InTe
Energy gap: 0.22 eV

Na2In2GeS6
Energy gap: 3.17 eV

In(OH)3
Energy gap: 5.15 eV

Al0.08In1.92Se3
Energy gap: 1.8 eV

HgIn2Se4
Energy gap: 1.45 eV

SrIr4In2Ge4
Energy gap: 0.25 eV